How wide is the band gap in CaIrO3? It's around 0.34 eV.

Ge5Ir3Y2 is metallic, so its band gap is 0 eV.